Some typical values of the bandgap are 5.2 eV for lead chlorofluoride (PbClF), 7.0 eV for lanthanum chloride, 2.71 eV for CsSnCl2.7Br0.3, 2.42 eV for CsSnBrCl2, 2.5 eV for CsTl0.84Cl3, 2.47 eV for CsPbBr2.1Cl0.9, 1.38 eV for Cs2SnI5.28Cl0.72, 1.4 eV for CuTeCl, 7.5 eV for strontium chloride (SrCl2) and 2.99 eV for Pb5(VO4)3Cl.